Measured properties

formula	unit cell (experimental)
MnAg4Sb2S6 (P21/c)	21.16 Å³ per atom
Bi1.9Sb0.1Se3 (R-3m)	c = 28.625 Å
Tb4Ni11In20 (C2/m)	a = 22.499 Å, b = 4.322 Å, c = 16.579 Å
C8H5BrF2N3O (P-1, 293 K)	11.88 Å³ per atom
AlN (P63mc)	a = 3.111 Å, c = 4.978 Å, 10.43 Å³ per atom
CsScP2(HO4)2 (P21/c, 295 K)	a = 5.364 Å, b = 9.16 Å, c = 14.705 Å
Fe3Pt (Pm-3m)	a = 3.87 Å, 14.49 Å³ per atom
SrSbAu (P63/mmc)	a = 4.672 Å, c = 8.696 Å, 27.40 Å³ per atom
BaBi6P4O20 (P-1, 293 K)	13.81 Å³ per atom
Ba0.1Sr0.9MoO4 (I41/a)	c = 12.1 Å
Fe2.75Al0.15O4 (Fd-3m)	a = 8.39 Å
Rb2GeSe3 (C2/m)	33.99 Å³ per atom
Rh15Ir2S15 (Pm-3m, cubic miassite type)	a = 9.918 Å
Hg3Te2I2 (C2/c)	34.77 Å³ per atom
K3Ta2AsSe11 (Cc)	27.78 Å³ per atom
MgNi3C (Pm-3m, powder)	a = 3.81 Å
BaLuFeCuO5 (P4mm)	a = 3.85 Å, c = 7.637 Å, 12.58 Å³ per atom
Zr0.108Hf0.892SiO4 (I41/amd)	c = 5.96 Å
ZnH2O2 (P212121, 50 K)	a = 4.886 Å, b = 5.126 Å, c = 8.507 Å, 10.65 Å³ per atom
CaAgSb (Pnma, powder)	a = 7.71 Å, b = 4.598 Å, c = 8.38 Å
K2LiAlF6 (R-3m)	a = 5.617 Å
Li3LaAs2 (P-3m1)	a = 4.357 Å
Li3Ca0.268Sr0.732MnN3 (R-3, 295 K)	a = 5.829 Å, c = 18.944 Å
Ag3SbS3 (R3c)	a = 11.047 Å, c = 8.719 Å